| Crystal | Eg (eV) |
|---|---|
| LiInO2 | 4.0 |
| Li2BaSiSe4 | 2.47 |
| Li3VO4 | 3.87 |
| LiRh | 0 |
| LiIn(IO3)4 | 4.27 |
| Li2SrMn2N2 | 0 |
| Cu0.11Li0.89GaO2 | 3.0 |
| LiGa2Rh | 0 |
| LiGa0.55In0.45Te2 | 1.84 |
| Li2Ti6O13 | 3.52 |